CoNb₄Si is metallic, so its band gap is 0 eV. What is the band gap of LaPdSi₃? It has none, as it is a metal. For Ce₂SiS₅, the band gap is 2.34 eV. It takes 1.36 eV to lift an electron across the band gap of Cu2.07Zn1.06Ge0.86Si0.10Se4. The band gap of V₅Si₃ is 0 eV, as it is metallic. For ReSi₂, the band gap is 0.13 eV.